Some typical values of the bandgap are 1.2 eV for WSe₂, 2.62 eV for Cu₂BaSiSe₄, 1.86 eV for ZnLa₂Se₄, 3.72 eV for Ag₂SeO₃, 0.75 eV for Se0.5Te0.5 and 1.59 eV for Cu₆GeWSe₈.